Gd₂SO₂ (E_g = 4.6 eV) is a wide-gap material. For Gd₃Sc₂Ga₃O₁₂, the band gap is approximately 6.4 eV. How wide is the band gap in CsGdZnS₃? It's 3.7 eV. How wide is the band gap in Gd₂FeSbO₇? It's approximately 2.15 eV. The band gap of Rb₂Gd₄Cu₄S₉ is 1.94 eV. E_g(CsCdGdSe₃) = 2.6 eV. For gadolinium sesquioxide (Gd₂O₃), E_g = 5.3 eV. The accepted value for the band gap of Ba₂GdInSe₅ is 2.24 eV. Consider GAB (GdAl₃(BO₃)₄), which has a band gap of 7.08 eV. For GdCo₉Si₄, the band gap is zero.